Table 4. Band gap of some solids
Material	Eg (eV)
Pu2TeO2	0.65
PuS	0.24